| Material | Eg (eV) |
|---|---|
| CeCoSi3 | 0 |
| NdCoAsO | 0 |